Some typical values of the bandgap are 3.55 eV for Cs2SnCl2.68Br3.32, 2.41 eV for Hg3AsS4Cl, 2.19 eV for Ca2FeClO3, 2.3 eV for KBa2SnS4Cl, 1.4 eV for RhSeCl and 2.1 eV for CsSnBr2Cl.